FeSi4P4 ($E_g$ = 1.18 eV) is a semiconductor.

The conduction band of Na2SrSiS4 lies 3.87 eV above its valence band.

Trimanganese silicide (Mn3Si) is a metallic conductor, and has no band gap.

YCo9Si4 is metallic, so its band gap is 0 eV.